Cs3Bi0.96Sb1.04Br9 has a wider band gap (2.47 eV) than Cs(SbS₂)₂ (2.05 eV).